| Crystal | Band gap (eV) |
|---|---|
| AgGa0.5In0.5Se2 | 1.4 |
| Ga₂SeTe₂ | 1.27 |
| Ga0.917In0.083As0.079Sb0.921 | 0.62 |
| YGa₅Co | 0 |